Experiment gives YCrB4 (Pbam) a unit cell of a = 5.97 Å, b = 11.46 Å, c = 3.46 Å, 9.9 Å³ per atom.
Experiments find that C11H20N2O3 (P1, 298 K) has a unit cell of 8.6 Å³ per atom.
Experiment gives Ti0.918Al1.042W0.040 (P4/mmm, 295 K) a unit cell of c = 4.06 Å.
Experiment gives Zn0.9Cu0.1Cr2O4 (Fd-3m, cubic spinel, 295 K) a unit cell of a = 8.33 Å.
Experiment gives Ni3H2Se3O10 (P-1) a unit cell of 12.2 Å³ per atom.
Experiment gives Tl2WCl6 (Fm-3m) a unit cell of a = 9.87 Å.
Experiments find that Co0.25Mn0.75Cr2O4 (Fd-3m, 295 K) has a unit cell of a = 8.41 Å.
Experiment gives KNaMg2F6 (Pm-3m) a unit cell of a = 3.94 Å.
Experiments find that PrCoAsO (P4/nmm, powder, 300 K) has a unit cell of a = 4 Å, c = 8.35 Å.
Experiments find that LiUBO5 (P21/c) has a unit cell of 12.6 Å³ per atom.
Experiments find that YbFe2Zn18.6Cd1.4 (Fd-3m, doped, cubic CeCr2Al20-type, 300 K) has a unit cell of a = 14.12 Å.
Experiment gives CeMnSi2 (Cmcm) a unit cell of a = 4.1 Å, b = 17.49 Å, c = 4.03 Å, 18.1 Å³ per atom.
Experiments find that K3Hg11 (Immm) has a unit cell of a = 5.12 Å, b = 10.06 Å, c = 14.78 Å, 27.2 Å³ per atom.
Experiments find that HfOsP (P-62m, powder) has a unit cell of a = 6.42 Å, c = 3.79 Å.
Experiments find that NdP5O14 (P21/c, 130 K) has a unit cell of 12.8 Å³ per atom.
Experiment gives Mn3RhN0.75 (Pm-3m, 295 K) a unit cell of a = 3.93 Å.